Measured properties

| compound | unit cell, experimental |
|---|---|
| CrNiO4 (Cmcm) | a = 5.48 Å, b = 8.24 Å, c = 6.15 Å, 11.6 Å³ per atom |
| Fe1.955P0.027O3 (R-3c) | a = 5.04 Å, c = 13.76 Å |
| C8H20N6NiS2 (P-1, 180 K) | 9.3 Å³ per atom |
| BaMgF4 (Cmc21, powder, 295 K) | a = 4.13 Å, b = 14.51 Å, c = 5.82 Å |
| Mn1.00Fe2.91Cr0.09 (P63/mmc, 295 K) | a = 2.54 Å, c = 4.09 Å |
| Cr2CuSe4 (Fd-3m, powder) | a = 10.34 Å |
| Sc2VO5 (I-4, 296 K) | a = 7.79 Å, c = 14.61 Å, 11.1 Å³ per atom |
| Ta(ICl)2 (Immm, 295 K) | b = 8.31 Å |
| Fe3C (Pnma, 240 K) | a = 5.08 Å, b = 6.75 Å, c = 4.52 Å, 9.7 Å³ per atom |
| YBa2Cu3.97Li0.03O8 (Cmmm) | b = 27.22 Å |
| H13C5NO (P212121, 100 K) | a = 4.82 Å, b = 8.52 Å, c = 15.62 Å, 8.0 Å³ per atom |
| NaPH6O6 (P212121) | a = 6.61 Å, b = 7.28 Å, c = 11.38 Å, 9.8 Å³ per atom |
| UCo2 (Fd-3m) | a = 6.99 Å |
| C8H8F6N4NiO2Si (P4/mmm, 298 K) | a = 7.01 Å, c = 7.57 Å, 12.4 Å³ per atom |
| KSb3O5 (P21/c) | 18.4 Å³ per atom |
| CsPbCO3F (P-6m2, 213 K) | a = 5.39 Å, c = 5.12 Å |
| GaPt2 (Pmma) | a = 16.44 Å, b = 3.92 Å, c = 5.49 Å, 14.7 Å³ per atom |
| TmFe2B2 (I4/mmm) | a = 3.51 Å, c = 9.34 Å |
| TiZrInC (P63/mmc, 211 MAX phase solid solution, hexagonal, 300 K) | c = 14.61 Å |
| Al0.8Ga3.2Bi2O9 (Pbam, 293 K) | a = 7.88 Å, b = 8.25 Å, c = 5.84 Å |
| ZnAu (Pm-3m) | a = 3.14 Å, 15.5 Å³ per atom |
| HgCN2 (P21/c) | b = 6.98 Å |
| H7C6N3 (P21/c, 173 K) | 9.6 Å³ per atom |
| Ta0.917Sc0.083Al3 (I4/mmm) | a = 3.85 Å, c = 8.57 Å |